## PbSe (Fm-3m, powder, 298 K)
Experimental results
Grüneisen parameter: 2

## NaCl (Fm-3m, 298 K)
Experimental results
Grüneisen parameter: 1.58

## V (Im-3m, 298 K)
Experimental results
Grüneisen parameter: 1.23

## AgSbTe2 (Fm-3m, 300 K)
Experimental results
Grüneisen parameter: 2.05

## LiF (Fm-3m, 295 K)
Experimental results
Grüneisen parameter: 1.5

## KF (Fm-3m, 298.15 K)
Experimental results
Grüneisen parameter: 1.45

## Li (Im-3m, 295 K)
Experimental results
Grüneisen parameter: 0.95